Measured properties

SrMnGe (P4/nmm) | lab-measured | unit cell a = 4.4 Å, c = 7.52 Å, 24.3 Å³ per atom
CsAgUSe3 (Cmcm, 153 K) | lab-measured | unit cell c = 10.84 Å
Sm2NiMnO6 (P21/c, powder, monoclinic double perovskite, 300 K) | lab-measured | unit cell a = 5.36 Å, b = 5.54 Å, c = 7.62 Å
Zn4B6O13 (I-43m, 140 K) | lab-measured | unit cell a = 7.47 Å, 9.1 Å³ per atom
Zr (P6/mmm) | lab-measured | unit cell a = 5.04 Å, c = 3.13 Å
Co3Ni (P63/mmc) | lab-measured | unit cell a = 2.5 Å, c = 4.07 Å
Pd0.8695Au0.1305 (Fm-3m) | lab-measured | unit cell a = 3.91 Å
NaC (I41/acd) | lab-measured | unit cell a = 6.78 Å, c = 12.74 Å, 18.3 Å³ per atom
Ti0.93Mg0.07O2 (I41/amd, nanostructure) | lab-measured | unit cell a = 3.79 Å, c = 9.49 Å
TeP2H16N2O13 (P-1) | lab-measured | unit cell 9.6 Å³ per atom
FeNi2S4 (Fd-3m, powder) | lab-measured | unit cell a = 9.46 Å
Dy2Mo3H2Se2O17 (P21/m, 293 K) | lab-measured | unit cell 13.0 Å³ per atom
K2Cu3O(SO4)3 (C2/c, powder, monoclinic, 2 K) | lab-measured | unit cell a = 18.98 Å, b = 9.5 Å, c = 14.2 Å
Fe2S3O12 (P21/c) | lab-measured | unit cell 11.6 Å³ per atom
NiSO4 (Cmcm) | lab-measured | unit cell a = 5.16 Å, b = 7.84 Å, c = 6.34 Å, 10.7 Å³ per atom
Gd2Nd3Si4 (P41212, tetragonal, 300 K) | lab-measured | unit cell a = 7.81 Å, c = 14.6 Å
C3H5O5N5 (P-1, 173 K) | lab-measured | unit cell 10.1 Å³ per atom
TaNbVMoW (Im-3m) | lab-measured | unit cell a = 3.18 Å
Sr2Cu(PO4)2 (C2/m) | lab-measured | unit cell a = 11.52 Å, b = 5.08 Å, c = 6.57 Å
Al13.9Ti16.4Zr16.4Pd21.3Cu15.0Ni17.0 (Fm-3m, Pd2TiAl-type Heusler, partially ordered) | lab-measured | unit cell a = 6.2 Å
Cs2SnAs2Se9 (P21, 296 K) | lab-measured | unit cell 31.0 Å³ per atom
CaSi2NiO6 (C2/c) | lab-measured | unit cell 10.9 Å³ per atom
Yb5Co4Si14 (P21/c) | lab-measured | unit cell 15.7 Å³ per atom
CsPbI3 (Pnma, 295 K) | lab-measured | unit cell a = 10.45 Å, b = 4.8 Å, c = 17.76 Å, 44.5 Å³ per atom
Nb2O7 (Fd-3m) | lab-measured | unit cell a = 10.57 Å, 16.4 Å³ per atom
MgH12SO10 (C2/c, 120 K) | lab-measured | unit cell 9.0 Å³ per atom
La10Er9S27 (C2/m) | lab-measured | unit cell 23.6 Å³ per atom
K2Be2PbF8 (R-3m) | lab-measured | unit cell a = 5.46 Å, c = 20.5 Å, 13.5 Å³ per atom
ErNiSn (Pnma) | lab-measured | unit cell a = 7.04 Å, b = 4.44 Å, c = 7.64 Å, 19.9 Å³ per atom
Si2Mo (I4/mmm) | lab-measured | unit cell a = 3.2 Å, c = 7.86 Å, 13.4 Å³ per atom
C5H6O2N2 (Ibam, 123 K) | lab-measured | unit cell a = 13.16 Å, b = 13.18 Å, c = 6.21 Å, 9.0 Å³ per atom
Ca2Nb2O7 (P21) | lab-measured | unit cell a = 7.7 Å